Experimental results

composition & method & electric polarisation [μC/cm²] \\
\hline
Bi4Ti3O12 (Pc, on a single crystal) & experiment & 50 \\
LiNbO3 (R3c, along c, at room temperature, on crystals) & experiment & 70 \\
KNbO3 (P4mm, along c) & experiment & 37 \\
BaMgF4 (Cmc21, along c) & experiment & 7.7 \\